- AgC2O5N2H5 (P21/c, 293 K): unit cell (experimental) 9.66 Å³ per atom
- CuH16C6N6O12 (P21/c, 170 K): unit cell (experimental) 9.03 Å³ per atom